The band gap of Bi₂OS₂ is about 0.99 eV.

With a band gap of approximately 1.07 eV, TiS₃ is a semiconductor.

Going from PrSF to Y₄S₃(Si₂O₇), the band gap rises from 2.6 eV to 3.6 eV.

Bi₂Te₂S has a 0.22 eV band gap.

The band gap of PbS₃Ta is 0 eV, as it is metallic.

The conduction band of Cu₆PS₅Br lies 2.2 eV above its valence band.

Cu2Ga2.4ZnS5.6 is a semiconductor with a band gap of approximately 2.3 eV.

Another example is Ba₃GeS₅, with a band gap of 3.0 eV.

The conduction band of HfS1.81Te0.19 lies 0.88 eV above its valence band.